## Ba2N (R-3m, powder, 295 K): Fractional coordinate z of Ba on site 6c (0, 0, z), with N at the origin, in R-3m Ba2N under a pressure of 1.0 GPa at room temperature (the value itself; z falls as pressure rises)
Experimental results
value: 0.2669 1

## Ca3Ru2O7 (Cmc21, bilayer Ruddlesden-Popper, orthorhombic Bb2_1m): nu_ba = -eps_a/eps_b, in-plane, stress along b
Experimental results
value: 0.5 1

## InCuTe2 (I-42d, powder, 299 K): Tetragonal ratio c/2a (1 for no distortion) of chalcopyrite CuGa0.5In0.5Te2, that is CuInTe2 with half of the In replaced by Ga, at 26 °C
Experimental results
value: 0.9997 1

## Al2O3 (R-3c, 4.2 K): Ground-state g factor along the c axis of dilute Ti3+ on the Al site of sapphire (effective spin 1/2, so the moment along c is g/2 Bohr magnetons; the perpendicular g is below 0.1)
Experimental results
value: 1.11 1

## GaN (P63mc, film): Axial ratio c/a of wurtzite ScxGa1-xN at x = 0.17, lowered from 1.635 in the Sc-free film
Experimental results
value: 1.595 1

## EuPd3B0.32 (Pm-3m, powder, cubic, boron-filled Cu3Au type (perovskite-related), 300 K): B0' from Murnaghan-Birch equation of state fit
Experimental results
value: 4.7 1

## SrRuO3 (Pnma, film): Poisson ratio along the pseudocubic axes (transverse contraction per unit axial extension under uniaxial stress; positive means the lattice narrows when stretched). It was derived from biaxially strained (001) epitaxial films, not from uniaxial loading, as e_c/(e_c - 2 e_a), with e_c the out-of-plane and e_a the in-plane strain
Experimental results
value: 0.33 1

## LiIO3 (P63, 295 K): Pressure derivative of the bulk modulus, B0' = dB/dP, of α-LiIO3, from its cell volume against pressure up to 23.0 GPa at room temperature (fitted together with B0 = 39.2 GPa); positive means it stiffens under compression
Experimental results
value: 3.787 1